BaZnSnS4 (Fdd2) | measured | unit cell a = 21.5 Å, b = 21.96 Å, c = 12.7 Å, 26.8 Å³ per atom
NaGaSi2O6 (C2/c, 295 K) | measured | unit cell 10.4 Å³ per atom